Values from experiment

compound	unit cell (experimental)
Ba3Zn5In2O11 (F-43m)	a = 13.359 Å, 14.19 Å³ per atom
Pr4Mn2As5 (P-3m1, 295 K)	a = 4.253 Å, c = 17.427 Å